Values from experiment

## Al2Ga3N5 (P63mc, 1.6e+18 carriers per cm³, Hall, 295 K)
Measured results
electron mobility: 60 cm²/(V s)

## PbSe (Fm-3m, polycrystal, 7.5e+18 carriers per cm³, Hall, 295 K)
Measured results
electron mobility: 1200 cm²/(V s)